Ga2.25As0.75Se2.25
Gap: 1.7 eV

CaKFe₄As₄
Gap: 0 eV

RbSnAsS₅
Gap: 2.07 eV

RbFe₂As₂
Gap: 0 eV